| Material | Eg (eV) |
|---|---|
| NaTaO3 | 4.0 |
| TaON (P21/c) | 2.4 |
| TaTe2 | 0 |
| CrTa3S6 | 0 |
| Sr2Ta2O7 | 4.6 |
| TaCuS3 | 1.24 |